CuGaS2 is a semiconductor with a gap of 2.43 eV. It takes about 1.36 eV to lift an electron across the gap of RbBiS2. Take the gap of Cu6PS5Cl to be 2.22 eV. The gap in RuS1.96 amounts to 1.38 eV. Tl4SiS4 and AsSBr have gaps of 2.2 and 2.5 eV, respectively. What is the gap of NaAsS2? It is 2.23 eV. Y3GaS6 is characterized by a gap of about 2.88 eV. LaRuSn3 is a metal (E_g = 0 eV). The gap of NbRu3 is 0 eV, as it is metallic.